MgNi₃C is a metallic conductor, and has no forbidden gap.

CaMgZnN₂ exhibits a forbidden gap of 2.45 eV.

Mg2Ge0.8Si0.2 is a semiconductor whose forbidden gap is 0.71 eV.

Cs₂MgSn₃Se₈ is characterized by a forbidden gap of 1.92 eV.